[measured] Nb2SeF14 (P21/c): unit cell = 16.63 Å³ per atom
[measured] FeCoSi2 (P213): unit cell = a = 4.463 Å
[measured] LiTbP4O12 (C2/c, 293 K): unit cell = 12.45 Å³ per atom
[measured] C7H12Si (C2/m, 173 K): unit cell = 10.27 Å³ per atom
[measured] MnFe2Pb8F24 (P21/c): unit cell = 14.78 Å³ per atom
[measured] NdP5O14 (P21/c): unit cell = 12.90 Å³ per atom
[measured] CeFeGe3 (I4mm, 300 K): unit cell = c = 9.954 Å
[measured] Sr0.4Ba1.6CoO2Cu2S2 (I4/mmm, 298 K): unit cell = a = 4.053 Å, c = 18.645 Å
[measured] Tm0.75Dy0.25Al2 (Fd-3m): unit cell = a = 7.794 Å
[measured] Tl2Hg3S4 (C2/c, 293 K): unit cell = 25.07 Å³ per atom
[measured] HoCuSeO (P4/nmm): unit cell = c = 8.703 Å
[measured] Ba3CoSb2O9 (P63/mmc, hexagonal, stacked triangular lattice): unit cell = a = 5.856 Å, c = 14.456 Å
[measured] SrHoCuSe3 (Pnma, powder): unit cell = c = 13.475 Å
[measured] YCuP2 (Cmme): unit cell = a = 5.289 Å, b = 5.346 Å, c = 9.692 Å, 17.13 Å³ per atom
[measured] Mn1.90Fe1.10Ga (P63/mmc, film, 50 nm): unit cell = c = 4.341 Å
[measured] U0.6Lu0.4O2 (Fm-3m): unit cell = a = 5.345 Å